The band gap is 3.7 eV for potassium triniobate (KNb3O8) and 4.1 eV for K2BaP2S6.